Values from experiment

composition, source, unit cell
"C8H8N2Na2O14U (P-1, 100 K)", lab-measured, 10.46 Å³ per atom
"Ni0.5Fe0.5 (Fm-3m, fcc solid solution)", lab-measured, a = 3.586 Å
BeH8SO8 (I-4c2), lab-measured, "a = 8.012 Å, c = 10.712 Å, 9.55 Å³ per atom"
"Mn3SnC (Pm-3m, powder, 295 K)", lab-measured, a = 3.981 Å